Reported measurements

## C12H10Cl2HgN2O4 (P-1, 298 K)
Experimental results
unit cell: 11.63 Å³ per atom

## Cs2WI6 (Fm-3m, 296 K)
Experimental results
unit cell: a = 11.424 Å

## Zr2V3Al (P63/mmc, 295 K)
Experimental results
unit cell: a = 5.279 Å, c = 8.655 Å

## CrSb2 (Pnnm, powder)
Experimental results
unit cell: a = 6.028 Å, b = 6.874 Å, c = 3.272 Å

## EuPtCd (Pnma, powder)
Experimental results
unit cell: a = 7.413 Å

## Ho2Si3Rh (P63/mmc)
Experimental results
unit cell: a = 8.072 Å, c = 7.771 Å

## Tb(OH)2Cl (P21/m, 140 K)
Experimental results
unit cell: a = 6.152 Å, b = 3.709 Å, c = 6.659 Å

## V0.5Ti0.5 (Im-3m)
Experimental results
unit cell: a = 3.156 Å

## CrHO2 (Pmn21)
Experimental results
unit cell: a = 2.955 Å, b = 4.292 Å, c = 4.858 Å, 7.70 Å³ per atom

## KCeSiS4 (P21, powder)
Experimental results
unit cell: a = 6.52 Å, b = 6.598 Å, c = 8.692 Å

## Ba5Al5Pb (P-6m2)
Experimental results
unit cell: a = 6.069 Å, c = 11.12 Å

## LiP (P21/c)
Experimental results
unit cell: 15.58 Å³ per atom

## YbCu (Pnma)
Experimental results
unit cell: a = 7.565 Å, b = 4.255 Å, c = 5.767 Å, 23.21 Å³ per atom

## HoPO4 (I41/amd, powder)
Experimental results
unit cell: a = 6.892 Å, c = 6.034 Å

## ThCu2P2 (P-3m1)
Experimental results
unit cell: a = 4.028 Å, c = 6.469 Å, 18.18 Å³ per atom

## NaNp2F9 (Pnma)
Experimental results
unit cell: a = 8.617 Å, b = 11.274 Å, c = 6.955 Å, 14.08 Å³ per atom

## CoCuP2O7 (P1, 293 K)
Experimental results
unit cell: 10.79 Å³ per atom

## Cr3S4 (C2/m)
Experimental results
unit cell: 15.71 Å³ per atom

## RbPr2CuS4 (Cmcm, 293 K)
Experimental results
unit cell: c = 14.031 Å

## SrY2Si3O10 (P-1)
Experimental results
unit cell: 12.83 Å³ per atom

## PrRuAsO (P4/nmm, tetragonal ZrCuSiAs type)
Experimental results
unit cell: a = 4.085 Å, c = 8.337 Å

## MgB2 (P6/mmm, powder, 295 K)
Experimental results
unit cell: a = 3.083 Å, c = 3.524 Å

## CdC6O4N8H6 (C2/c, 293 K)
Experimental results
unit cell: 10.92 Å³ per atom

## Sr2NbInO6 (P21/c)
Experimental results
unit cell: 13.35 Å³ per atom